The band gap is 0 eV for Er₂Fe₃Si₅, 0.1 eV for ErNi0.96Sb, 3.08 eV for Er₃GaS₆, 1.8 eV for CdEr₂S₄, 3.68 eV for Lu0.5Er0.5VO4, 2.64 eV for EuV₂BiO₈, 2.14 eV for HgEuSnS₄, 1.85 eV for EuH₂, 0.12 eV for EuCu₃Fe₄O₁₂ and 0 eV for Be₁₃Eu.